| Compound | Eg (eV) |
|---|---|
| Ba0.42Sr0.58Si2 | 1.17 |
| Ba₃Ta₂Se₉ | 1.6 |
| CaTaO₂N | 2.4 |
| KTaN₂ | 2.5 |
| CuTaO₃ | 2.23 |
| CsTaN₂ | 2.2 |
| TaFeSb | 0.53 |
| LaTa₃O₉ | 3.87 |
| CoTa₂O₆ | 3.22 |
| OsTa | 0 |